Table 2. Gap of some solids
Material	E_g (eV)
NaMnPO4	5.18
InAs0.81P0.19	0.56
LaPO4	8.7
PdP2	0.65
Cs4GeP4S12	3.1
LaFe4P12	0